Table 5. Bandgap of some solids
Material	$E_g$ (eV)
Ca2BN2Cl	3.99
dicalcium silicide	0.9